How wide is the band gap in Sr2ZnCu2(SO)2? It's about 2.7 eV.

HfS1.36Se0.64 is a semiconductor with a band gap of 1.66 eV.

RuS1.96 exhibits a band gap of 1.38 eV.

Y4Si3S12's band gap is around 2.5 eV.

The band gap of TaS3 (0.14 eV) is narrower than that of LiZnPS4 (3.38 eV).